The band gap of CsZnErTe3 is 2.12 eV.

What is the band gap of Cd0.9766Zn0.0234Te? It is 1.51 eV.

ZnIn2Se4 is known to have a band gap of 1.82 eV.

The band gap in CsZnAgS2 amounts to 2.12 eV.

ZnSb exhibits a band gap of approximately 0.56 eV.

What is the band gap of Na2ZnGe2Se6? It is about 2.36 eV.

YbCu2Si2 is metallic, so its band gap is 0 eV.

KYbSiS4 (E_g = 2.34 eV) is a semiconductor.

YbCdSn is a metallic conductor, and has no band gap.

How wide is the band gap in YbTe? It's 1.8 eV.